The conduction band of CaAl2S4 lies 4.63 eV above its valence band. $E_g$(BaHf0.64Zr0.36S3) = 1.96 eV. It takes around 1.68 eV to lift an electron across the band gap of Ag2PbGeS4. The band gap in Ir6In32S21 amounts to 1.48 eV. The band gap of RuS1.96 is about 1.38 eV. Zn0.1Cd0.9Te0.1S0.9's band gap is 2.16 eV. Pb7S2Br10 has a band gap of 2.0 eV. The band gap in Pb9Sb8S21 amounts to around 1.5 eV. The band gap is 2.0 eV in HgIn2S4, against 1.6 eV in Cu2MgSnS4.